Laboratory data

composition & method & value [Å per wt% Mn] \\
\hline
Fe3C (Pnma, (Pnma setting): Change in the lattice constant a (Pnma setting, a about 5.08 Å) of cementite per wt% of Mn substituted for Fe, up to 4.85 wt% Mn; negative means contraction & experiment & -0.0020614 \\